For Rb₆(PS₅)(P₂S₁₀), the band gap is 2.3 eV. Rb₂InP₂S₇'s band gap is around 3.23 eV. Rubidium metavanadate and RbPb₂Cl₂Br₃ have band gaps of 3.1 and 3.62 eV, respectively.